Reported measurements

[measured] NaAu(IO3)4 (P1): band gap = 2.6 eV
[measured] InAs0.76P0.24 (F-43m, photoluminescence and transmission, 0 K): band gap = 0.61 eV
[measured] Ba2As2S4.8Se0.2 (P21, diffuse reflectance): band gap = 1.92 eV
[measured] VCu3S4 (P-43m, film, spectroscopic ellipsometry): band gap = 1.35 eV
[measured] NiO (Fm-3m, film, rock-salt, UV-visible optical absorption): band gap = 3.7 eV
[measured] VZn2BiO6 (P-1, powder, diffuse reflectance): band gap = 2.4 eV
[measured] In0.497Ga0.503As (F-43m, film, zinc blende, tetragonally strained, optical absorption, 4 K): band gap = 0.81 eV
[measured] BaAg2SnSe4 (I222, diffuse reflectance, 298 K): band gap = 1.42 eV